The conduction band of PbClF lies 5.2 eV above its valence band. Another example is PbBiO2Cl, with a band gap of 2.55 eV. The accepted value for the band gap of Ba1.724H2.447Cl is approximately 3.1 eV. The valence and conduction bands of CsSnBr0.99Cl2.01 are separated by about 2.42 eV. The valence and conduction bands of TlCl are separated by 3.2 eV. For CrCl3, E_g = 3.0 eV.